GdRh2Si2 is a metal, with no band gap.

LaIrSi3 is metallic, so its band gap is 0 eV.

The band gap of dizirconium silicide is 0 eV, as it is metallic.

The band gap of Al2SiO5 is around 9.4 eV.

RuSi0.5Ge0.5 and Al4SiC4 have band gaps of 0.2 and 2.5 eV, respectively.